The band gap of uranium dodecaboride (UB12) is 0 eV, as it is metallic. For UCoAl, the band gap is zero. U3Sb4Co3 is a metallic conductor, and has no band gap. UFe2Si2 is metallic, so its band gap is 0 eV. What is the band gap of UGa2? It has none, as it is a metal. The band gap of elemental uranium (U) is 0 eV, as it is metallic.